Table 5. Band gap of some solids
Material	E_g (eV)
bismuth iron chromium oxide	1.5
Bi₂Pd	0
Mn(BiTe₂)₂	0.17
Ba₂Bi₃	0